- HfS2 (P-3m1, 295 K): Linear pressure coefficient of the Raman Eg mode frequency (266.1 cm-1 at zero pressure) under hydrostatic compression of the low-pressure 1T phase; positive means the mode stiffens: value (measured) 2.14 cm-1/GPa
- HfS2 (P-3m1, 295 K): Linear pressure coefficient of the A1g Raman mode (344.0 cm-1 at zero pressure) of bulk 1T-HfS2 on compression of the low-pressure phase at room temperature (positive = stiffens): value (measured) 4.36 cm-1/GPa
- MoSe2 (P63/mmc, 2H): A1g: value (measured) 2.9 cm-1/GPa
- HfSiO4 (I41/amd, powder, 295 K): Pressure derivative dν/dP of the hafnon Raman band at 214.2 cm-1 (overlapping Eg + B1g external modes), linear fit below 20.6 GPa at room temperature; negative means the mode softens on compression (no pressure medium, so not strictly hydrostatic): value (measured) -0.5 cm-1/GPa
- MgTiO3 (R-3, powder, 295 K): Pressure slope of the Eg Raman mode at 485 cm-1 (O-Ti-O bend), linear fit from 0 to 31 GPa; positive means the frequency rises on compression: value (measured) 3.218 cm-1/GPa
- Bi2Te3 (R-3m, alpha, rhombohedral tetradymite, 300 K): A1g(2), at room pressure: value (measured) 2.92 cm-1/GPa
- La2O3 (P-3m1, powder): Linear pressure coefficient of the high-frequency A1g Raman mode of A-type La2O3 (408 cm-1 at zero pressure); positive means the wavenumber rises with pressure: value (measured) 1.47 cm-1/GPa
- BaMoO4 (I41/a, powder): Pressure slope dω/dP of the Eg (ν4) MoO4 bending Raman mode at 358 cm-1 in scheelite BaMoO4, under hydrostatic pressure up to about 5.8 GPa (positive: stiffens on compression): value (measured) 3.27 cm-1/GPa
- Zn0.84Fe0.16Se (F-43m, zinc-blende (B3), 298 K): LO, linear coefficient at zero pressure: value (measured) 3.37 cm-1/GPa
- ScVO4 (I41/amd, powder): Pressure coefficient dω/dP of the ν2(B2g) VO4 bending Raman mode (263.2 cm-1 at ambient pressure) of zircon-type ScVO4, hydrostatic compression to about 8 GPa; negative means the mode softens with pressure: value (measured) -1.15 cm-1/GPa
- Y2O3 (Ia-3, nanostructure): Linear pressure coefficient of the strongest Raman mode of cubic Y2O3 (Fg, 377.2 cm-1 at zero pressure) in 37 nm particles; positive means the frequency rises with pressure: value (measured) 3.65 cm-1/GPa
- Bi2Se3 (R-3m): Hydrostatic pressure coefficient of the A1g(1) Raman mode (72.2 cm-1 at 1 atm), linear fit starting at ambient pressure (below about 5 GPa), room temperature; positive means the mode stiffens under compression: value (measured) 3.2 cm-1/GPa
- AlN (P63mc, wurtzite, 300 K): E2(high) linear coefficient, run 1 (He medium): value (measured) 4.9 cm-1/GPa
- BN (P63/mmc, hexagonal (hBN)): high-frequency E2g Raman mode: value (measured) 4 cm-1/GPa
- ScVO4 (I41/amd, powder): Pressure coefficient dω/dP of the ν3(Eg) asymmetric V-O stretching Raman mode (856.5 cm-1 at ambient pressure) of zircon-type ScVO4, hydrostatic compression to about 8 GPa; positive means the frequency rises with pressure: value (measured) 5.31 cm-1/GPa